Measured properties

[lab-measured] Mg0.457Mn0.543SiN2 (Pna21, wurtzite-type superstructure, orthorhombic, 293 K): unit cell = a = 5.276 Å, b = 6.499 Å, c = 5.038 Å
[lab-measured] CeBiTe (P4/nmm, 298 K): unit cell = a = 4.459 Å, c = 9.472 Å
[lab-measured] NaInAs2O7 (C2/c, 293 K): unit cell = 13.10 Å³ per atom
[lab-measured] Er2BiO2 (I4/mmm, powder): unit cell = c = 13.15 Å
[lab-measured] C8H6O (P21/c, 293 K): unit cell = 9.80 Å³ per atom
[lab-measured] MnCoSi (Pnma, powder): unit cell = a = 5.835 Å
[lab-measured] K2UMo2O10 (P21/c): unit cell = 17.63 Å³ per atom
[lab-measured] Pr3AlO (Pm-3m, powder): unit cell = a = 4.92 Å
[lab-measured] Ho2S3 (Pnma, powder): unit cell = a = 10.572 Å, b = 3.845 Å, c = 10.412 Å
[lab-measured] V7O13 (P-1): unit cell = b = 7.005 Å
[lab-measured] Sr3Li2 (P42/mnm): unit cell = a = 9.628 Å, c = 8.55 Å, 39.63 Å³ per atom
[lab-measured] GdFeO3 (Pnma, powder, 295 K): unit cell = a = 5.598 Å, b = 7.671 Å, c = 5.352 Å
[lab-measured] SrAl4 (I4/mmm): unit cell = a = 4.461 Å, c = 11.209 Å
[lab-measured] NaHS (R-3m, powder): unit cell = a = 4.473 Å, c = 9.142 Å
[lab-measured] Cs3Zr2P5S18 (Cc): unit cell = 28.04 Å³ per atom
[lab-measured] YbRh1.76Co0.24Si2 (I4/mmm): unit cell = a = 3.997 Å, c = 9.836 Å